With a bandgap of 1.69 eV, CeV₂BiO₈ is a semiconductor. Ca₃Mn₂O₇ is a semiconductor. Its bandgap is about 1.29 eV.